Lu(FeGe)2 is a metal (Eg = 0 eV).

For LuCo2, the bandgap is zero.